| Compound | Eg (eV) |
|---|---|
| Th3As4 | 0.43 |
| AsP | 0.23 |
| PrFe4As12 | 0 |
| As0.41P0.59 | 0.19 |